Pb0.97Sn0.03Se exhibits a band gap of 0.24 eV.

Lead sulphide is a narrow-gap material whose band gap is 0.41 eV.

The valence and conduction bands of CsPbBr2.1Cl0.9 are separated by about 2.47 eV.

PbSe0.5Te0.5 possesses a band gap of 0.3 eV.

ZnGa₆Pb₅S₁₅ is known to have a band gap of around 2.32 eV.

E_g(tetracesium lead hexabromide) = 3.9 eV.

Pb₅S₂I₆ (E_g = 1.8 eV) is a semiconductor.

RbPb₂Cl₂Br₃ (E_g = 3.62 eV) is a wide-gap material.

The accepted value for the band gap of RbPbPSe₄ is 2.07 eV.

Protactinium (Pa) has no band gap: it is a metal.